Measured properties

compound & method & value [cm-1 per unit Sb fraction] \\
\hline
InSb (F-43m, film): Slope of the InAs-like TO phonon frequency with Sb fraction y in relaxed As-rich InAs(1-y)Sb(y), y up to 0.23, from 217.4 cm-1 at InAs; negative means the mode softens with more Sb and stiffens as As replaces Sb & experiment & -27 \\